PrSi2
Band gap: 0 eV

Ca3SiO
Band gap: 0.87 eV

FeSi2
Band gap: 0.85 eV

Tl4SiSe4
Band gap: 1.7 eV